BiCuOS0.5Se0.5 has a 0.89 eV band gap. Take the band gap of Cs2Hg6S7 to be about 1.63 eV. CuIn5S8 is known to have a band gap of 1.3 eV. For KZrCuS3, the band gap is 1.4 eV. In4S5 exhibits a band gap of 0.9 eV. The band gap of CrPS4 (C2) is 2.0 eV.